The band-gap energy is 0 eV for EuRhIn, 1.9 eV for CuRhO₂, 0 eV for CeRh₂As₂, 0 eV for La₃Rh₄Pb₁₃, 1.4 eV for Rh₂O₃ (I) and 0 eV for LaRhSi₂.